Table 7. Energy gap of some solids
Material	Eg (eV)
Ca₂CuO₂Cl₂	2.04
CsSnBr2.01Cl0.99	2.1